Reported measurements

composition, source, Debye temperature [K]
Ta (Im-3m), measured, 240
"RhGe (P213, calorimetric)", measured, 357
"SrF2 (Fm-3m, elastic)", measured, 380
Ar (Fm-3m), measured, 92
"MgO (Fm-3m, elastic)", measured, 942
"SrAlGe (P-6m2, polycrystal, calorimetric)", measured, 215
"VSe2 (P-3m1, 1T, charge density wave state, calorimetric)", measured, 213
"SrCu2GeSe4 (Ama2, polycrystal, calorimetric)", measured, 240
V (Im-3m), measured, 399
"HfCoSb (F-43m, elastic)", measured, 341
AgGaS2 (I-42d), measured, 255
Zn (P63/mmc), measured, 329
"BaCo2P2 (I4/mmm, ceramic, ThCr2Si2-type tetragonal, calorimetric)", measured, 359
Ba (Im-3m), measured, 111
"YV6Sn6 (P6/mmm, calorimetric)", measured, 400
"Mg3Sb0.995Bi0.995Te0.01 (P-3m1, elastic)", measured, 201
"LaPtSi (I41md, polycrystal, calorimetric)", measured, 239
"Nb0.85Ti0.15 (Im-3m, calorimetric)", measured, 277.8
"SrTiO3 (Pm-3m, from heat capacity below 9 K, on a single crystal)", measured, 515
"TaC (Fm-3m, powder, rock salt, calorimetric)", measured, 590
"ScV2Al20 (Fd-3m, ceramic, CeCr2Al20-type cubic, calorimetric)", measured, 536
"BaCr2As2 (I4/mmm, ThCr2Si2 type tetragonal, calorimetric)", measured, 268
"La4Ni3O10 (P21/c, trilayer Ruddlesden-Popper, monoclinic P21/a, calorimetric)", measured, 450
"SrPdSi3 (I4mm, polycrystal, calorimetric)", measured, 359
"Ta5GeB2 (I4/mcm, calorimetric)", measured, 348
"Mg(MnSn)6 (P6/mmm, calorimetric)", measured, 313
"YbBi2 (Cmcm, calorimetric)", measured, 148
"Ca2CuO3 (Immm, calorimetric)", measured, 521
"SrPb3 (Pm-3m, by heat capacity, on a polycrystal)", measured, 135
"BaCu2SnSe4 (Ama2, polycrystal, calorimetric)", measured, 219.4
"BaPt2Bi2 (P21/m, powder, monoclinic BaAu2Sb2-type, calorimetric)", measured, 135
"LiH (Fm-3m, elastic)", measured, 1135